ZnS0.7O0.3 has a 3.1 eV bandgap.

BaSnS2 has a 2.4 eV bandgap.

PbGa2GeS6 and ZnS2 have bandgaps of 2.37 and 2.7 eV, respectively.

RuS1.90 possesses a bandgap of 1.25 eV.

SnS1.88Se0.12 exhibits a bandgap of around 2.01 eV.

How wide is the bandgap in ZrS2? It's around 1.68 eV.

The accepted value for the bandgap of CoC2(SN)2 is around 3.2 eV.

How wide is the bandgap in Cu2CdGeS1.6Se2.4? It's approximately 1.61 eV.

Ba2Hf0.96Zr1.04S6 (E_g = 1.92 eV) is a semiconductor.